Table 4. Gap of some solids
Material	$E_g$ (eV)
TiSiRu2	0.24
Ge0.8Si0.2	0.86
CeRhAl4Si2	0
ruthenium monosilicide (RuSi)	0.26